Values from experiment

- Li3AlH6 (R-3): highest zone-centre phonon (experimental) 1604 cm⁻¹
- MnO (Fm-3m, 295 K): highest zone-centre phonon (experimental) 267 cm⁻¹
- WSSe (P3m1, monolayer, Janus 2H-type monolayer, 298 K): highest zone-centre phonon (experimental) 420 cm⁻¹
- GaSe (P-6m2, epsilon (2H) layered polytype, 294 K): highest zone-centre phonon (experimental) 307.1 cm⁻¹
- RuTe2 (Pa-3, 80 K): highest zone-centre phonon (experimental) 247 cm⁻¹
- LiCoO2 (R-3m, powder): highest zone-centre phonon (experimental) 594 cm⁻¹
- MnFe2O4 (Fd-3m, nanostructure, 6 nm): highest zone-centre phonon (experimental) 609 cm⁻¹
- YVO4 (I41/amd): highest zone-centre phonon (experimental) 890 cm⁻¹
- P (Cmce, few layer, 2 layers, black phosphorus bilayer): highest zone-centre phonon (experimental) 469 cm⁻¹
- InAs0.645Sb0.355 (F-43m, zincblende alloy, 300 K): highest zone-centre phonon (experimental) 211 cm⁻¹
- ZrSe3 (P21/m, monoclinic quasi-1D ZrSe3, 300 K): highest zone-centre phonon (experimental) 302 cm⁻¹
- CaC2 (I4/mmm, powder): highest zone-centre phonon (experimental) 1864 cm⁻¹
- CaH2CClO3 (C2/m, powder): highest zone-centre phonon (experimental) 3351 cm⁻¹
- MgTi2O5 (Cmcm): highest zone-centre phonon (experimental) 784.4 cm⁻¹
- BaCO3 (Pnma): highest zone-centre phonon (experimental) 1520 cm⁻¹
- AsS (C2/c): highest zone-centre phonon (experimental) 383 cm⁻¹
- Zn(CN)2 (Pn-3m, powder, cubic, doubly interpenetrating diamondoid): highest zone-centre phonon (experimental) 2218 cm⁻¹
- Fe3O4 (Fd-3m, magnetite (inverse spinel)): highest zone-centre phonon (experimental) 667 cm⁻¹
- Ge2Sb2Te5 (P-3m1): highest zone-centre phonon (experimental) 173.4 cm⁻¹
- Ba2CaWO6 (I4/m, powder): highest zone-centre phonon (experimental) 834 cm⁻¹
- Zn0.22Mn0.78Se (F-43m, 80 K): highest zone-centre phonon (experimental) 218.7 cm⁻¹
- ErVO4 (I41/amd): highest zone-centre phonon (experimental) 890 cm⁻¹
- Zn3As2 (P42/nmc, film): highest zone-centre phonon (experimental) 252.1 cm⁻¹
- MnO (Fm-3m, antiferromagnetic, rhombohedrally distorted rocksalt, 5 K): highest zone-centre phonon (experimental) 292 cm⁻¹
- KNaNbOF5 (P4/nmm): highest zone-centre phonon (experimental) 975 cm⁻¹
- Ba2CaWO6 (Fm-3m, powder): highest zone-centre phonon (experimental) 838 cm⁻¹
- SrSO4 (Pnma, 295 K): highest zone-centre phonon (experimental) 1190 cm⁻¹
- YbAsO4 (I41/amd): highest zone-centre phonon (experimental) 903 cm⁻¹
- In2Se3 (R3m, 3-layer polytype, powder): highest zone-centre phonon (experimental) 247.5 cm⁻¹
- KTa(GeO3)3 (P-6c2, powder): highest zone-centre phonon (experimental) 976 cm⁻¹
- WSSe (P3m1, monolayer, Janus 2H-type monolayer, 10 K): highest zone-centre phonon (experimental) 423 cm⁻¹
- HfGeTe4 (Cmc21): highest zone-centre phonon (experimental) 229.3 cm⁻¹